PrCu2Si2 has a band gap of 0 eV. It is a metal. BaCeCuS3 is a semiconductor whose band gap is 1.8 eV. CsCuTeS3 is a semiconductor. Its band gap is 2.15 eV. Cu2PbGeS4's band gap is about 1.55 eV. $E_g$(LiCu3TiTe4) = 1.34 eV. NbCu3Se4 is a semiconductor with a band gap of about 2.14 eV.